For Cu3NbS3.2Se0.8, the band gap is around 2.43 eV. Cu₂SrSiS₄ ($E_g$ = 3.04 eV) is a wide-gap material. With a band gap of 2.43 eV, Ag₃PS₄ is a semiconductor. For KYbSiS₄, $E_g$ = 2.34 eV. For LiGaS₂, $E_g$ = 4.15 eV. The accepted value for the band gap of AgGaS₂ is around 2.7 eV. For Li₂CdSiS₄, $E_g$ = 3.76 eV. The accepted value for the band gap of BaHf0.057Zr0.943S3 is 1.87 eV. The valence and conduction bands of Ag₂PbSiS₄ are separated by approximately 1.87 eV. What is the band gap of Cu₂PbGeS₄? It is around 1.55 eV.